| Compound | Band gap (eV) |
|---|---|
| LiTa3(Bi2O7)2 | 3.5 |
| Ta3Rh | 0 |
| SrTa2O6 (orthorhombic) | 4.4 |
| (TaSe4)2I | 0.26 |